The energy gap is 2.0 eV for Sr2Cu(ClO)2, 1.4 eV for Rh2O3 (I), 1.5 eV for BiAgOS and 5.56 eV for BaZnBO3F.